Table 2. Bandgap of some solids
Material	Eg (eV)
PbI₂	2.32
Sb0.4Bi0.6SeI	1.34